CuCo2O4
Bandgap: 1.38 eV

CoBi
Bandgap: 0 eV

CeCo9Si4
Bandgap: 0 eV

CoTe2
Bandgap: 0 eV

Co2Si
Bandgap: 0 eV

Co(SiP)3
Bandgap: 1.46 eV

LaCo2P2
Bandgap: 0 eV

Co
Bandgap: 0 eV

CoP2
Bandgap: 0.34 eV

TiCo
Bandgap: 0 eV